Some typical values of the energy gap are 0 eV for AuTh2, 0 eV for UAu2Al, 0 eV for PdAuScAl, 0 eV for WB2, 4.59 eV for Ba2Cd(BO2)6, 6.2 eV for BaB2O4, 0 eV for V3B2, 0 eV for B12Sc, 3.45 eV for YSeBO2 and 0 eV for CrB.